Reported measurements

C2H4FNO (P-1) by measurement -> unit cell a = 5.1 Å, b = 5.34 Å, c = 6.9 Å
C5H8I4N2S2 (P21/c) by measurement -> unit cell a = 14.76 Å, b = 6.14 Å, c = 16.28 Å
Fe3C (Pnma, 320 K) by measurement -> unit cell a = 5.08 Å, b = 6.76 Å, c = 4.52 Å, 9.7 Å³ per atom
PuRu2 (Fd-3m) by measurement -> unit cell a = 7.47 Å, 17.4 Å³ per atom
HoAl3B4O12 (R32, 100 K) by measurement -> unit cell a = 9.28 Å, c = 7.23 Å, 9.0 Å³ per atom
BaMnGe (P4/nmm, powder) by measurement -> unit cell c = 7.89 Å
SrNiSn3 (I4mm, powder) by measurement -> unit cell c = 10.97 Å
FeSe (P4/nmm) by measurement -> unit cell a = 3.77 Å, c = 5.52 Å
C10H8N6 (P21/c, 288 K) by measurement -> unit cell a = 7.1 Å, b = 5.26 Å, c = 13.42 Å
ZrAsPd (Pmmn) by measurement -> unit cell a = 3.89 Å, b = 19.29 Å, c = 6.69 Å, 16.7 Å³ per atom
SrDyCuTe3 (Cmcm, 293 K) by measurement -> unit cell c = 11.3 Å
Cs4PbBr6 (R-3c, 293 K) by measurement -> unit cell a = 13.72 Å, c = 17.3 Å, 42.7 Å³ per atom
CuH16C6N12Cl6 (P21/m, 293 K) by measurement -> unit cell 10.8 Å³ per atom
C6H7ClNO4 (P-1, 120 K) by measurement -> unit cell 10.2 Å³ per atom
Na4Br2O (I4/mmm) by measurement -> unit cell a = 4.52 Å, c = 14.91 Å, 21.8 Å³ per atom
H4CSN2 (Pnma) by measurement -> unit cell a = 7.66 Å, b = 8.59 Å, c = 5.49 Å, 11.3 Å³ per atom
LaLuO3 (P-3m1) by measurement -> unit cell a = 3.75 Å
TaNbCr2O8 (P42/mnm) by measurement -> unit cell a = 4.65 Å, c = 3.02 Å
LiNi0.4Al0.1Co0.5O2 (R-3m) by measurement -> unit cell a = 2.84 Å, c = 14.14 Å
CoPt3 (Fm-3m) by measurement -> unit cell a = 3.86 Å
C10H8ClO2 (P-1, 296 K) by measurement -> unit cell 10.6 Å³ per atom
Nd2Zr2O7 (Fd-3m) by measurement -> unit cell a = 10.68 Å, 13.9 Å³ per atom
Ti0.126Mo0.865C0.009 (Im-3m) by measurement -> unit cell a = 3.15 Å
SnAs (Fm-3m, powder) by measurement -> unit cell a = 5.72 Å